Measured properties

Q: What unit cell has been measured for SiS2 (Ibam)?
A: c = 5.55 Å.

Task: give the experimental result for SmZnSbO (P4/nmm, powder, 293 K).
Answer: unit cell c = 9.4 Å

Task: give the experimental result for UI2O8 (P21/c).
Answer: unit cell 16.2 Å³ per atom

Q: What unit cell has been measured for C9H10NS (P-1, 298 K)?
A: 10.0 Å³ per atom.

Task: give the experimental result for Cs2PO3F (Pnma, 100 K).
Answer: unit cell a = 8.28 Å, b = 6.36 Å, c = 10.98 Å, 20.7 Å³ per atom

Task: give the experimental result for Al2ZnO4 (Fd-3m).
Answer: unit cell a = 8.09 Å, 9.4 Å³ per atom

Task: give the experimental result for C7H8ClNO3 (P-1, 180 K).
Answer: unit cell 9.9 Å³ per atom

Task: give the experimental result for YbPt3 (Pm-3m).
Answer: unit cell a = 4.05 Å, 16.6 Å³ per atom